What is the band gap of Lu2O2Bi? It has none, as it is a metal. Take the band gap of ZnBi2O6 to be 1.8 eV. AgSb0.3Bi2.7S5 and Cs2NaBiCl6 have band gaps of 0.6 and 3.42 eV, respectively. Bi2Rb is a metallic conductor, and has no band gap. BiOI is known to have a band gap of 1.79 eV. KBiO3 possesses a band gap of approximately 2.04 eV. For Sr3BiN, E_g = 0.89 eV. The valence and conduction bands of BiOCl are separated by 3.22 eV. The band gap in CuBiSeCl2 amounts to around 1.33 eV.